Some typical values of the band gap are 1.52 eV for Cs2SnI3.18Br2.82, 1.88 eV for Cs₂PtBr₆, 1.56 eV for Cs₂Sn₂Br₃I₃, 3.2 eV for Cs₄Cd(BiCl₆)₂, 2.53 eV for CsPbBr1.8Cl1.2 and 1.8 eV for Cs₂TiBr₆.